Laboratory data

[lab-measured] EuH12Cl3O6 (P2/c, at 298 K): formation enthalpy = -2789 kJ/mol
[lab-measured] As4S4 (C2/c, 298.15 K): formation enthalpy = -134.7 kJ/mol
[lab-measured] Zr5Pb3 (P63/mcm, give or take 0.032, by direct synthesis calorimetry): formation enthalpy = -404 kJ/mol
[lab-measured] YAl4Ni (Cmcm): formation enthalpy = -327 kJ/mol
[lab-measured] YbClO (R-3m, powder): formation enthalpy = -962.1 kJ/mol
[lab-measured] BaN6 (P21/m): formation enthalpy = -22.26 kJ/mol
[lab-measured] NdB6 (Pm-3m, at 298 K): formation enthalpy = -327 kJ/mol
[lab-measured] Na2CrO4 (Cmcm, 298.15 K): formation enthalpy = -1333 kJ/mol
[lab-measured] Tl(CuTe)2 (I4/mmm, 298 K): formation enthalpy = -94.31 kJ/mol
[lab-measured] RuZr (Pm-3m): formation enthalpy = -137 kJ/mol
[lab-measured] SmFeO3 (Pnma, 298.15 K): formation enthalpy = -1355 kJ/mol
[lab-measured] HBO2 (P21/c, monoclinic, form II, 298.15 K): formation enthalpy = -796.6 kJ/mol
[lab-measured] AlNi (Pm-3m, give or take 0.041, by oxide melt solution calorimetry): formation enthalpy = -120 kJ/mol
[lab-measured] Li2H2SeO5 (P21, 298.15 K): formation enthalpy = -1419 kJ/mol
[lab-measured] Bi4Te5 (P-3m1, powder, 298 K): formation enthalpy = -149.2 kJ/mol
[lab-measured] FeHO2 (Pnma, powder, 298.15 K): formation enthalpy = -560 kJ/mol